Take the forbidden gap of AgGaSnSe4 to be 1.7 eV. PbSnS2 possesses a forbidden gap of 1.05 eV. Another example is TlGaSn2Se6, with a forbidden gap of about 1.86 eV. Rb2SnBr3Cl3 is characterized by a forbidden gap of 3.14 eV. It takes 1.88 eV to lift an electron across the forbidden gap of Ag2BaSnS4. NaSnP is known to have a forbidden gap of 0.95 eV.